lithium ruthenate (Li₂RuO₃)
Energy gap: 0.11 eV

Li₂TeS₃
Energy gap: 1.95 eV

LiCu₃TiS₄
Energy gap: 2.23 eV

Li₂PbGeS₄
Energy gap: 2.41 eV